Li₃CaMnN₃ possesses a band gap of around 1.19 eV.

For MnZnTe₂, the band gap is 2.0 eV.

Consider Pr0.5Sr0.5MnO3, which has a band gap of 0.3 eV.

Trimanganese silicide (Mn₃Si) is metallic, so its band gap is 0 eV.

Manganese silicide is a metal, with no band gap.

The band gap of calcium manganite (CaMnO₃) is approximately 1.55 eV.